La₃LuSe₆
Forbidden gap: 1.26 eV

Ti₃Se₄
Forbidden gap: 0 eV

Cu2CdGeS3.2Se0.8
Forbidden gap: 1.88 eV

CsCe₂CuSe₄
Forbidden gap: 1.55 eV